KMnCuTe₂ has a band gap of 0.95 eV.

Cd₃In₂Te₆ is a semiconductor with a band gap of 1.16 eV.

Indium sesquitelluride (In₂Te₃) ($E_g$ = 1.0 eV) is a semiconductor.

$E_g$(Li₂TeS₃) = 1.95 eV.

Consider MoH₂Te₂O₈, which has a band gap of 3.39 eV.

The conduction band of cerium(III) telluride lies 1.2 eV above its valence band.

Tantalum ditelluride is a metal ($E_g$ = 0 eV).

Cd0.97Be0.03Te exhibits a band gap of 1.61 eV.

For Ga2Se0.6Te2.4, $E_g$ = 1.2 eV.

The band gap of Ba₃GeTeS₄ is 2.5 eV.